| compound | anomalous hall conductivity [S/cm], measured |
|---|---|
| Nd4Sb3 (I-43d, roughly, in size, the intrinsic part, at 40 K, by scaling of the Hall effect, on a polycrystal) | 990 |